Sn (white) is a metal (E_g = 0 eV). Pd2SnU2 is a metallic conductor, and has no band gap.